| Crystal | Band gap (eV) |
|---|---|
| Sm2Ti2S2O5 | 2.0 |
| KSmGeSe4 | 2.2 |
| Sm(FeGe)2 | 0 |
| samarium monotelluride (SmTe) | 0.63 |